Some typical values of the band gap are 0 eV for U₂Pt₂In, 2.3 eV for uranyl oxide, 0 eV for uranium dibismuthide, 0 eV for MnU₆, 0 eV for Ni₂SnU₂, 0 eV for UMn₂, 0 eV for UAuCu₄, 0 eV for UCuSn, 0 eV for C₂RhU₂ and 0 eV for Pd₂SnU₂.